USbTe has no bandgap: it is a metal. The bandgap is 0.13 eV in DyNiSb, against 0.1 eV in platinum diantimonide. RuSb has a bandgap of 0 eV. It is a metal. Bi1.1Sb0.9Te2S possesses a bandgap of 0.36 eV. The accepted value for the bandgap of Cu₃SbSe₄ is 0.31 eV.